Laboratory data

Q: What unit cell has been measured for C20H22N2O (P1, 296 K)?
A: 9.68 Å³ per atom.

Task: give the experimental result for CeRu2Ge2 (I4/mmm, powder, 1.5 K).
Answer: unit cell c = 10 Å

Q: What unit cell has been measured for TiH2 (I4/mmm)?
A: a = 3.163 Å, c = 4.391 Å.

Q: What unit cell has been measured for Cd0.9Mn0.1Te (F-43m)?
A: a = 6.48 Å.

Q: What unit cell has been measured for KMgP3O9 (P-6c2)?
A: a = 6.605 Å, c = 9.772 Å, 13.19 Å³ per atom.

Task: give the experimental result for LiTe3 (P-3c1).
Answer: unit cell a = 8.714 Å, c = 21.345 Å, 29.25 Å³ per atom

Task: give the experimental result for BaSmCuS3 (Cmcm, powder).
Answer: unit cell c = 10.37 Å

Task: give the experimental result for GeH12N4F8 (Pccn, 293 K).
Answer: unit cell a = 5.408 Å, b = 13.721 Å, c = 10.832 Å, 8.04 Å³ per atom

Task: give the experimental result for ZnC6N10H4S2 (C2/c, 173 K).
Answer: unit cell 13.01 Å³ per atom

Task: give the experimental result for Nd(MnSi)2 (I4/mmm, powder).
Answer: unit cell a = 4.015 Å, c = 10.522 Å

Q: What unit cell has been measured for Zr3N4 (Pnma, powder)?
A: a = 9.729 Å.

Q: What unit cell has been measured for ScB2 (P6/mmm, 213 K)?
A: a = 3.15 Å, c = 3.504 Å.